CuSbSe2 has a band gap of 1.1 eV. Mg3Sb2 (E_g = 0.82 eV) is a semiconductor. For K2SbF2Cl3, E_g = 4.01 eV. The accepted value for the band gap of NaSb3F10 is about 5.0 eV. For Cs3Bi1.34Sb0.66Br9, E_g = 2.49 eV. For RuSbTe, E_g = 0.5 eV.